composition & method & value [meV per % Bi] \\
\hline
InSb (F-43m, film, 295 K): Decrease of the band gap (absorption edge) at room temperature per 1% of Sb replaced by Bi, up to 2.4% Bi; positive means the gap narrows (approximate) & experiment & 35 \\